Some typical values of the forbidden gap are 1.38 eV for CCdTS (Cu2CdSnS4), 4.39 eV for Cd3Se3O10, 2.58 eV for BaCdGeS4, 3.83 eV for C2H8CdI2N4S2, 4.1 eV for cesium cadmium bromide and 1.77 eV for BaCdGeSe4.